| Crystal | Eg (eV) |
|---|---|
| barium zirconate | 5.3 |
| Ba2ScSbO6 | 4.2 |
| dibarium nitride | 0 |
| Ba2CdTeO6 | 3.3 |
| BaCeCuS3 | 1.8 |
| Ba3Sc0.5In1.5O5Cu2S2 | 2.09 |